RuSb₂ is characterized by a band gap of about 0.3 eV.

ZrRuP has a band gap of 0 eV. It is a metal.

CeRuSi₃ is metallic, so its band gap is 0 eV.

RuS1.92 exhibits a band gap of 1.29 eV.